Values from experiment

| formula | refractive index, experimental |
|---|---|
| CaWO4 (I41/a, powder, at 589 nm, in the basal plane) | 1.918 |